potassium tetratitanate (K₂Ti₄O₉)
Bandgap: 3.54 eV

Ti0.9375V0.0625O2
Bandgap: 2.91 eV

Ti0.95Zr0.05O2
Bandgap: 2.81 eV

Ti₄AlN₃
Bandgap: 0 eV